Reported measurements

According to lab measurements, SnO2 (P42/mnm, film, optical absorption, 295 K) has an optical gap of 3.7 eV.